YS is a metal, with no band gap. The band gap of AgY is 0 eV, as it is metallic. KYGeS4 has a band gap of 3.15 eV. YPdBi has a 0.1 eV band gap. Pt2Si2Y has a band gap of 0 eV. It is a metal. YCuTe2 exhibits a band gap of around 0.6 eV.